Some typical values of the band gap are 4.88 eV for Li2Cd3(SeO3)4, 0.52 eV for CuAuSe4, 3.45 eV for YSeBO2 and 0.88 eV for copper manganese tin selenide.